B2W (P63/mmc, polycrystal): Solubility of Mo on the W sites of arc-melted WB2, lower bound: the highest Mo share of the metal atoms that gave no MoB2 second phase (beta-MoB2 appears at 40 at%) | experimental | value 30 at% of metal atoms